CsLiMoO4 is a wide-gap material. Its band gap is approximately 4.2 eV. Ba2MgMoO6 possesses a band gap of around 2.7 eV. What is the band gap of Sr2CaTeO6? It is around 3.75 eV. LiFeP2O7's band gap is 2.58 eV.